For EuCu3Fe4O12, Eg = 0.12 eV. For TaON (P21/c), Eg = 2.4 eV. KTaO3 (perovskite) is a wide-gap material whose band gap is about 3.57 eV. It takes 1.5 eV to lift an electron across the band gap of Sr2CuO3. The band gap of Nd3WO6Cl3 is about 3.66 eV. Consider BaAl2B2O7, which has a band gap of approximately 6.19 eV.